Re6S8Br2 has a 1.7 eV bandgap. Consider Bi4Br3IO4, which has a bandgap of around 2.02 eV. Na3BiO4 (E_g = 2.61 eV) is a semiconductor. ErV2BiO8 has a wider bandgap (2.63 eV) than AgBi(PSe3)2 (1.4 eV). ZnBi2O6 exhibits a bandgap of 1.8 eV.